For Ti₃GaO, the band gap is zero. The band gap of CsLa₂Ti₂NbO₁₀ is approximately 3.85 eV. Cs₂TiI₂Br₄ exhibits a band gap of 1.38 eV. What is the band gap of disodium hexatitanate? It is approximately 3.5 eV. Another example is Ti0.995V0.005O2, with a band gap of 3.21 eV. The band gap in Ti0.95Sb0.05O2 amounts to around 3.1 eV. PbHg₃Ti₄O₁₂ is characterized by a band gap of 2.12 eV. BaLa₂Ti₃O₁₀'s band gap is approximately 3.33 eV. Rh₃Th₇ is a metallic conductor, and has no band gap. RhTh is a metal (E_g = 0 eV).